MoNiP is a metal (E_g = 0 eV). The accepted value for the band gap of yttrium nickel manganite (Y2NiMnO6) is 1.68 eV. CeNi2Sn2 is metallic, so its band gap is 0 eV. SrNi2Ge2 is a metallic conductor, and has no band gap.